Y3GaS6 ($E_g$ = 2.88 eV) is a semiconductor. $E_g$(Y4Si3S12) = 2.5 eV. YV2Al20 has no band gap: it is a metal. It takes 1.5 eV to lift an electron across the band gap of yttrium(III) nitride. Yttrium hypocarbide (Y2C) is a metal, with no band gap. The band gap of Y2Fe14B is 0 eV, as it is metallic. Consider yttrium sulfide (Y2S3), which has a band gap of 2.58 eV. YCo3B2 is a metal, with no band gap. Yttrium (Y) is a metal, with no band gap. YBa2Cu3O6 possesses a band gap of approximately 1.7 eV.